Laboratory data

compound, source, positron lifetime [ps]
"Zn (P63/mmc, on an annealed single crystal)", measured, 149
Fe (Im-3m), measured, 108